CaLa4Ti4O15
Band-gap energy: 3.79 eV

CaLa2Ti3O10
Band-gap energy: 3.4 eV

La2MnNiO6
Band-gap energy: 1.4 eV

LaPtSi
Band-gap energy: 0 eV